SrCuSF has a band gap of 3.1 eV. The band gap of SrIrO3 is 0 eV, as it is metallic.